The accepted value for the band gap of silver bismuthate (AgBiO3) is 0.87 eV.

Ba8Al2IrO14 is characterized by a band gap of approximately 0.7 eV.

The band gap of Bi2O2(BO2(OH)) is about 2.85 eV.

The band gap in Y2Mo4O15 amounts to about 3.5 eV.